Values from experiment

| composition | value [A], measured |
|---|---|
| InCuS2 (I-42d): Lattice constant a of CuInS2 in the metastable tetragonal CuAu-type structure (P-4m2) instead of chalcopyrite (I-42d), for the one-formula-unit cell, whose a corresponds to the chalcopyrite a divided by sqrt(2); the value itself, not a difference | 3.9324 |
| GaN (P63mc, film): Mean Sc-N nearest-neighbour bond length in wurtzite ScxGa1-xN at x = 0.26 | 2.081 |